Experimental results

Co3Sn2S2 (R-3m, at 15 K, by neutron diffraction and polarimetry, on a single crystal) by measurement -> direction of the moments along c
Cu2MnSnS4 (I-42m, of the Mn moments, tilted from c by 6° to 16°, at 2 K, by neutron diffraction, on a single crystal, for Mn) by measurement -> direction of the moments close to c
Mn3N2 (I4/mmm, at room temperature, by neutron diffraction, on a powder) by measurement -> direction of the moments in the basal plane
CrO2 (P42/mnm, at 7 K, from magnetic hysteresis loops, on a bulk-like film of 1,000 nm) by measurement -> direction of the moments along c
NdMnSi (P4/nmm, in the orthorhombic phase that forms on cooling, at 2 K, by neutron diffraction) by measurement -> direction of the moments in the basal plane
UTeP (I4/mmm, below the Curie point, by neutron diffraction) by measurement -> direction of the moments along c
DyCoO3 (Pnma, of the Dy moments, at 0.25 K, by neutron diffraction, on a powder, for Dy) by measurement -> direction of the moments 62° to either side of the 5.17 Å axis, in the plane normal to the 7.40 Å axis
CeAuAl3 (I4mm, by neutron diffraction) by measurement -> direction of the moments in the basal plane
SmRh6Ge4 (P-6m2, at 0.4 K, from magnetisation curves, on a single crystal) by measurement -> direction of the moments in the basal plane
TbSe (Fm-3m, at 4.2 K, by neutron diffraction) by measurement -> direction of the moments along [111]
Ba2IrO4 (I4/mmm, at 50 K, by resonant magnetic x-ray scattering, on a single crystal) by measurement -> direction of the moments along [110]
Ag2Ge2Nd (I4/mmm, at 1.75 K, by magnetic susceptibility and magnetisation, on a single crystal) by measurement -> direction of the moments along [100]
GdCo2B2 (I4/mmm, of the Gd moments, at 4.1 K, by ¹⁵⁵Gd Mössbauer spectroscopy, for Gd) by measurement -> direction of the moments in the basal plane
EuAl2Ga2 (I4/mmm, in a cycloid, at 1.5 K, by neutron diffraction, on a powder) by measurement -> direction of the moments in the basal plane
CoSnU (P-62m, by Mössbauer spectroscopy) by measurement -> direction of the moments along c
SmClO (P4/nmm, by magnetic susceptibility, on a single crystal) by measurement -> direction of the moments along c
EuGe3Pd (I4mm, at 2 K, by Mössbauer spectroscopy, on a powder) by measurement -> direction of the moments in the basal plane
DySb (Fm-3m) by measurement -> direction of the moments along [001]
FePd (P4/mmm) by measurement -> direction of the moments along c
Ba2Mn3Sb2O2 (I4/mmm, for Mn in the MnSb₄ layers, at 6 K, by neutron diffraction, on a single crystal) by measurement -> direction of the moments along c
FeAs (Pnma, with the larger amplitude along the 3.3 Å axis, at 15 K, by polarised neutron diffraction, on a single crystal) by measurement -> direction of the moments perpendicular to the 6.03 Å axis
DyAl3(BO3)4 (R32, the main component of canted moments, at 0.09 K, from magnetisation curves, on a single crystal) by measurement -> direction of the moments along c
EuCu2Sb2 (P4/nmm, of the Eu moments, at 0.4 K, by neutron diffraction, on a powder, for Eu) by measurement -> direction of the moments in the basal plane
KMnF3 (I4/mcm, at 85 K, by neutron diffraction, on a powder) by measurement -> direction of the moments along c
UPt2Si2 (P4/nmm, tilted by up to 20° by a charge-density wave, at 2.3 K, by polarised neutron diffraction, on a single crystal) by measurement -> direction of the moments along c
La2Ni7 (P63/mmc, at 4 K, by neutron diffraction, on a single crystal) by measurement -> direction of the moments along c
SrFeAsF (P4/nmm, in the orthorhombic phase below 180 K, at 2 K, by neutron diffraction, on a powder) by measurement -> direction of the moments along [110]
Nd2BaNiO5 (Immm, of the Nd moments, with the Ni moments about 35° from it, down to 2 K, by neutron diffraction, on a powder, for Nd) by measurement -> direction of the moments along the 11.6 Å axis
Gd(MnGe)2 (I4/mmm, by neutron and resonant x-ray scattering) by measurement -> direction of the moments along c
Mn5O8 (C2/m, at 9 K, by neutron diffraction, on a powder) by measurement -> direction of the moments perpendicular to the 5.7 Å axis
Ce4Sb3 (I-43d, at 2 K, by neutron diffraction) by measurement -> direction of the moments along [001]
BaFe2Se3 (Pnma, at 5 K, by neutron diffraction, on a powder) by measurement -> direction of the moments along the 11.9 Å axis